Reported measurements

[measured] H14PtC6Br2N2 (P21, 120 K): unit cell = 11.0 Å³ per atom
[measured] Cu2H12C5Br3N (P-1, 173 K): unit cell = 11.7 Å³ per atom
[measured] NaSn2 (C2/m, 150 K): unit cell = 28.9 Å³ per atom
[measured] AlP3O9 (P21/c, 296 K): unit cell = 14.0 Å³ per atom
[measured] SrCo3P4O14 (P21/c, 293 K): unit cell = 11.5 Å³ per atom
[measured] VSb2O5 (C2/c): unit cell = a = 17.99 Å, b = 4.79 Å, c = 5.5 Å
[measured] CeCr2B6 (Immm): unit cell = a = 3.1 Å, b = 6.56 Å, c = 8.32 Å, 9.4 Å³ per atom
[measured] CaSi2O5 (C2/c): unit cell = b = 8.39 Å
[measured] C27H20OSe2 (P-1, 298.2 K): unit cell = a = 10.93 Å, b = 13.67 Å, c = 8.05 Å
[measured] Li2Ca (P63/mmc): unit cell = a = 6.27 Å, c = 10.22 Å, 29.0 Å³ per atom
[measured] SmTeAs (Pnma, 293 K): unit cell = a = 7.62 Å, b = 4.08 Å, c = 9.99 Å, 25.9 Å³ per atom
[measured] C12H10CuN12 (P-1, 293 K): unit cell = 10.9 Å³ per atom